Table 7. Forbidden gap of some solids
Material	E_g (eV)
Hg7InS6Cl5	2.54
Cu2GeS2.4Se0.6	1.57